Consider LiGe2N3, which has a forbidden gap of 4.16 eV.

E_g(LiInTe2) = 1.5 eV.